Reported measurements

formula	value (measured) [degC]
AgCl (Fm-3m): Upper critical temperature of the solid-state miscibility gap in rock-salt Ag(1-x)Na(x)Cl: above it Ag and Na mix at every x, below it the solid solution unmixes into AgCl-rich and NaCl-rich phases. The gap is nearly symmetric about x = 0.513	198